Take the forbidden gap of Pb3Nb4O13 to be 2.95 eV.

PbGd2Te4 and PbFe2Te4 have forbidden gaps of 0.46 and 0.55 eV, respectively.

How wide is the forbidden gap in PbCO3? It's around 4.4 eV.

PbVO3Cl's forbidden gap is 2.25 eV.

Another example is Cs4PbCl6, with a forbidden gap of 4.37 eV.